Experimental results

| compound | optical gap [eV], lab-measured |
|---|---|
| Cu2V2O7 (C2/c, at 0.11 GPa, at room temperature, by optical absorption, on a single crystal) | 1.91 |
| Cd0.99Al0.01O (Fm-3m, film, optical transmission) | 2.59 |
| Y3Ga5O12 (Ia-3d, absorption onset, 295 K) | 5.5 |
| LiNbO3 (R3c, ferroelectric, congruent, UV-VIS absorption) | 3.94 |
| NiGa2S4 (P-3m1, trigonal layered, reflectance with Kramers-Kronig analysis) | 1.5 |
| SrSiN2 (P21/c, roughly, at an unstated temperature) | 4.2 |
| CsPb2Cl3.57Br1.43 (I4/mcm, diffuse reflectance onset) | 4.1 |
| Sn0.8988Sb0.1012O2 (P42/mnm, nanostructure, Tauc plot of the absorption of a dispersion in water) | 4.36 |